LaS0.813Se0.187F exhibits a band gap of 2.53 eV.

Consider CsIO₂F₂, which has a band gap of 4.5 eV.

Zn₂NF is characterized by a band gap of 2.8 eV.

For KNiF₃, the band gap is 6.2 eV.